For ScV₆Sn₆, the band gap is zero. The valence and conduction bands of SrNb₂V₂O₁₁ are separated by 2.01 eV. EuV₂BiO₈ has a band gap of 2.64 eV. Take the band gap of Zn₃V₂TeO₁₀ to be approximately 2.96 eV. For lithium orthovanadate, the band gap is 3.87 eV. The valence and conduction bands of TbV₂BiO₈ are separated by 2.62 eV. BiZn₂VO₆ possesses a band gap of approximately 2.4 eV. For BaTa₂V₂O₁₁, the band gap is about 2.36 eV. The band gap of ScV0.5P0.5O4 (3.46 eV) is narrower than that of Rb₂LiVO₄ (3.8 eV).